It takes about 0.23 eV to lift an electron across the bandgap of AsP. Cs4GeP4S12 exhibits a bandgap of 3.1 eV. For CsCuPSe3, E_g = 2.44 eV. With a bandgap of 2.45 eV, AlP is a semiconductor.